Laboratory data

Si (Fd-3m): Magnitude |dEg/dP| of the hydrostatic-pressure coefficient of the indirect band gap of Si, from the shift of a boron-bound exciton line at pressures below 1 bar in liquid helium; printed without a sign (the gap narrows under compression) by measurement -> value 1.52 µeV/bar